| Crystal | $E_g$ (eV) |
|---|---|
| BaHfN2 | 2.17 |
| LaHfO2N | 3.35 |
| Hf2Ge | 0 |
| CsHfCuS3 | 1.7 |
| Cs2HfCl6 | 5.6 |
| HfNb | 0 |
| Ba4Hf1.056Zr2.944S12 | 1.88 |
| HfN | 0 |
| Hf3N4 | 1.8 |
| HfV2Ga4 | 0 |